ZnAg is a metal ($E_g$ = 0 eV). The valence and conduction bands of CsZnErSe3 are separated by 2.63 eV. The bandgap of RbZnAgS2 is 2.05 eV. The bandgap of Cu1.92Zn0.98Ge0.18Si0.85Se4 (1.95 eV) is narrower than that of K3Rb3Zn4Sn3Se13 (2.6 eV). How wide is the bandgap in CaMg1.42Zn0.58N2? It's 2.8 eV.